K2PdC2 ($E_g$ = 2.55 eV) is a semiconductor.

Ge2Pd2Yb has a forbidden gap of 0 eV. It is a metal.